Cs₂MnP₂Se₆
Bandgap: 2.19 eV

Cs₄GeP₄Se₁₂
Bandgap: 2.0 eV